{"formula": "TiBrO (Pmmn)", "source": "lab-measured", "unit cell": "b = 3.79 Å"}
{"formula": "Ni1.9Pt0.1MnGa (Fm-3m, cubic austenite (L2_1 Heusler), 290 K)", "source": "lab-measured", "unit cell": "a = 5.85 Å"}
{"formula": "C12H8AgF6N6P (P-1, 110 K)", "source": "lab-measured", "unit cell": "11.3 Å³ per atom"}
{"formula": "Fe2S3O12 (R-3)", "source": "lab-measured", "unit cell": "a = 8.23 Å, c = 22.18 Å, 12.8 Å³ per atom"}
{"formula": "H2C4IBrN2 (Pnma, 293 K)", "source": "lab-measured", "unit cell": "a = 6.14 Å, b = 6.79 Å, c = 16.07 Å, 16.8 Å³ per atom"}
{"formula": "Ca2CdP2 (Cmc21, 296 K)", "source": "lab-measured", "unit cell": "a = 4.21 Å, b = 16.12 Å, c = 7.06 Å, 24.0 Å³ per atom"}
{"formula": "C6H12O2NCl (P21, 173 K)", "source": "lab-measured", "unit cell": "9.2 Å³ per atom"}
{"formula": "Fe0.96Co0.04Si (P213, doped, cubic B20, 300 K)", "source": "lab-measured", "unit cell": "a = 4.49 Å"}
{"formula": "Na2AgSb (Cmcm)", "source": "lab-measured", "unit cell": "c = 5.77 Å"}
{"formula": "Yb2Tl (Pnma)", "source": "lab-measured", "unit cell": "a = 7.22 Å, b = 5.27 Å, c = 9.82 Å, 31.1 Å³ per atom"}
{"formula": "Li10Sn(PS6)2 (P42/nmc, 100 K)", "source": "lab-measured", "unit cell": "a = 8.71 Å, c = 12.74 Å"}
{"formula": "C2H16B9N (P21, 293 K)", "source": "lab-measured", "unit cell": "a = 5.62 Å, b = 9.09 Å, c = 9.84 Å"}